Reported measurements

formula, source, static permittivity
"GaN (F-43m, film)", experimental, 9.4
"Te (P3121, along c)", experimental, 54
"Gd2CuO4 (I4/mmm, in the basal plane, 300 K)", experimental, 14
"LaClO (P4/nmm, nanostructure, along c)", experimental, 11
"MnO (Fm-3m, 295 K)", experimental, 21
"GaS (P63/mmc, in the basal plane, 295 K)", experimental, 11
"SiO2 (P3221, along c, at 1 kHz, at 300 K, by the method of substitution, on a single crystal)", experimental, 4.6